The gap is 1.32 eV for TeI (α) and 3.39 eV for MoH2Te2O8.